Table 1. Band-gap energy of some solids
Material	E_g (eV)
Ca0.95Mn0.05MoO4	3.76
Ca6Sb0.94Bi1.06N2	1.1
Ca₃N₂	1.55
Pb₃Ca	0